| Compound | Forbidden gap (eV) |
|---|---|
| La₂Sn₂O₇ | 4.5 |
| ZnSnSb₂ | 0.4 |
| CsSnCl₃ | 2.8 |
| CeNi₂Sn₂ | 0 |
| Cs₂Sn₂Br₃I₃ | 1.56 |
| Ge0.825Sn0.175 | 0.38 |
| PtSn | 0 |
| K₂Na₂Sn₃S₈ | 2.38 |
| SnCu₅ | 0 |
| Ti0.99Sn0.01O2 | 3.32 |